| Compound | Band gap (eV) |
|---|---|
| AuIn₅Te₈ | 0.77 |
| AgIn₅S₈ | 1.8 |
| In0.82Ga0.18As | 0.54 |
| InF₃ | 8.2 |
| KInSn₂S₆ | 2.17 |
| LiGa0.55In0.45Te2 | 1.84 |
| TlInSe₂ | 1.21 |
| YbIn₅Co | 0 |
| Ag₂In₂GeSe₆ | 1.55 |
| LaIn₄Au₂ | 0 |